Ge₂SeS
Band gap: 1.28 eV

MgY₂S₄
Band gap: 2.38 eV

BaZrS₃
Band gap: 1.81 eV

CdCr₂S₄
Band gap: 1.6 eV